For KBa₂Ta₃O₁₀, Eg = 3.5 eV.

KSb is known to have a band gap of 0.9 eV.

For K₂Hg₃Sn₂S₈, the band gap is approximately 2.4 eV.

K₂SbF₂Cl₃'s band gap is 4.01 eV.

Eg(potassium bromide (KBr)) = 7.4 eV.

The accepted value for the band gap of potassium trivanadate is 1.91 eV.

Ir₃Y is a metal, with no band gap.

Ba₈Al₂IrO₁₄ is known to have a band gap of 0.7 eV.

The band gap of iridium(IV) sulfide is about 0.9 eV.

For IrZn₂, the band gap is zero.